formula & method & superconducting temperature [K] \\
\hline
YCI (C2/m, by magnetic susceptibility, on a polycrystal) & experiment & 10 \\
PrOs4Sb12 (Im-3, by resistivity and ac susceptibility, on a single crystal) & experiment & 1.9 \\
LaSi2 (I41/amd, from the heat capacity) & experiment & 2.3 \\
B4Ru4Sc (I41/acd) & experiment & 7.2 \\
YV2Al20 (Fd-3m, from the jump in heat capacity, on a polycrystal) & experiment & 0.69 \\
ErMo6Se8 (R-3, roughly, on a powder) & experiment & 6 \\
LaS (Fm-3m) & experiment & 0.8 \\
Te2Rh (Pa-3) & experiment & 1.5 \\
FeSe (P4/nmm, roughly, by electrical resistivity, on a single crystal) & experiment & 8 \\
Ba2Bi3 (Immm) & experiment & 4.4 \\
NbNi2Sn (Fm-3m) & experiment & 2.9 \\
Pb(Mo3S4)2 (R-3, by AC susceptibility, on a single crystal) & experiment & 15 \\